Another example is Sr2SnS3F2, with a band gap of 3.06 eV.

E_g(Na2ZnSn2S6) = 2.71 eV.

La2CuSbS5 is a semiconductor with a band gap of approximately 2.06 eV.

How wide is the band gap in BaHgSnS4? It's around 2.77 eV.